Measured properties

TiN (Fm-3m, film) | measured | Poisson's ratio 0.25